How wide is the band gap in Pb2WO5 (C2/m)? It's 3.9 eV.

The band gap in tricalcium tungstate (Ca3WO6) amounts to about 3.6 eV.

With a band gap of about 3.5 eV, CsTi0.5W1.5O6 is a wide-gap material.

CuBi(WO4)2 has a band gap of around 1.8 eV.

For tungsten(VI) dichloride dioxide (WO2Cl2), E_g = 2.8 eV.

Take the band gap of CsLi0.2W1.8O6 to be around 3.5 eV.